E_g(caesium sodium bismuth chloride) = 3.42 eV. Take the band gap of CsPb2Cl1.77Br3.23 to be 3.91 eV. The valence and conduction bands of Cs2ZnGe3Se8 are separated by about 2.31 eV. How wide is the band gap in Cs2SnCl2.57Br3.43? It's 3.51 eV.